LaRu₃Si₂ is a metal, with no bandgap. La₂CaB₁₀O₁₉ is an insulator. Its bandgap is approximately 8.3 eV. The accepted value for the bandgap of La₂CrO₆ is about 2.39 eV. What is the bandgap of La₃Sb₄Au₃? It is about 0.15 eV.